Reported measurements

Experiment gives Ca0.96Na0.04Al1.96Si2.04O8 (P-1) an elastic constant C23 of 32 GPa.